| Material | $E_g$ (eV) |
|---|---|
| Rb₂Ag₂GeSe₄ | 1.83 |
| AgCrO₂ | 1.68 |
| ErAgGe | 0 |
| Li0.6Ag0.4GaS2 | 3.4 |
| AgPbSbS₃ | 1.5 |
| Ag₃AsS₃ | 2.0 |